Some typical values of the band gap are 0 eV for Ge10Rh4Y5, 0 eV for Ti5Ge3, 2.15 eV for Na8Eu2(Ge2S6)2, 0 eV for YbCu2Ge2, 0 eV for GeIrLa and 0 eV for GeLaPt.